Laboratory data

composition	value (experimental) [(m/s)/(kg/m3)]
Re (P63/mmc, polycrystal, 300 K): Slope of the longitudinal sound speed of polycrystalline hcp Re against density under compression at room temperature, dvp/drho (positive: faster when compressed), linear Birch's-law fit from 20.8 g/cm3 and 5.30 km/s at ambient pressure to 30.24 g/cm3 (230 GPa)	0.313